Consider lithium aluminum nitride (Li3AlN2), which has a bandgap of 4.4 eV. Zn2PN3 is a wide-gap material whose bandgap is approximately 3.7 eV. Ca2BN2Cl exhibits a bandgap of approximately 3.99 eV. Vanadium nitride (VN) has a bandgap of 0 eV. It is a metal. With a bandgap of 1.8 eV, Bi2O2NCN is a semiconductor. How wide is the bandgap in SmHfO2N? It's 2.85 eV. NaAl(MoO4)2 is a wide-gap material with a bandgap of around 4.5 eV. MoWC2 is a metal, with no bandgap. The bandgap in vanadyl molybdate (VMoO5) amounts to approximately 1.6 eV. MoBe12 is metallic, so its bandgap is 0 eV.